K2Au4CdS4 is a semiconductor whose bandgap is 2.79 eV.

AuTeI is a semiconductor. Its bandgap is 0.9 eV.

What is the bandgap of UAu2In? It has none, as it is a metal.

Caesium auride (Eg = 2.5 eV) is a semiconductor.